The band gap of purple gold (AuAl₂) is 0 eV, as it is metallic. The band gap of Cs₂Au₂I₆ (1.31 eV) is narrower than that of caesium auride (CsAu) (2.5 eV). Ag₃AuSe₂ possesses a band gap of around 0.9 eV.